{"formula": "Cu (Fm-3m, 1350 K): Mixing enthalpy of disordered fcc Cu-Pd with 50 at.% Pd at 1350 K, per atom of alloy, relative to pure solid Cu and Pd (negative is exothermic)", "source": "experimental", "value [eV/atom]": -0.11088}